Band gap
- cesium metavanadate: 3.1 eV
- cesium antimony chloride: 3.0 eV
- CsAgSe₄: 1.63 eV
- CsAgCl₂: 4.17 eV
- Cs2SnCl2.35Br3.65: 3.4 eV
- Cs2NaLu0.995Ce0.005Br6: 6.46 eV